Take the gap of ZnFe2O4 to be 1.9 eV. What is the gap of CeFe9Si4? It has none, as it is a metal.